The gap is 2.73 eV in C22H22N2O2S2, against 2.55 eV in K2PdC2. Cu(NCS)2 is a semiconductor. Its gap is 1.3 eV. Y2C2Cl2 is a metallic conductor, and has no gap. The conduction band of CF0.5 lies 2.2 eV above its valence band. Mo2GaC is a metallic conductor, and has no gap. Lanthanum dicarbide is a metal (Eg = 0 eV). Chromium gallium carbide (Cr2GaC) is a metal, with no gap. Ditantalum carbide is metallic, so its gap is 0 eV. The gap of manganese(II) carbodiimide is 3.4 eV.